Na3CuSnSe4 and tin disulfide (SnS2) have band gaps of 2.07 and 2.2 eV, respectively. Tl2Sn(AsS3)2 has a band gap of 1.68 eV. For ditin trisulfide (Sn2S3), Eg = 1.1 eV. The conduction band of Rb2Hg3Sn2S8 lies about 2.4 eV above its valence band. The band gap of Ga4SnSe7 is 2.55 eV. TlSn2I5 is a semiconductor. Its band gap is about 2.14 eV. Na8Sn2(Ge2S6)2 exhibits a band gap of 2.06 eV. CsSn2Br5 has a 3.3 eV band gap. With a band gap of 4.16 eV, strontium tin oxide (SrSnO3) is a wide-gap material.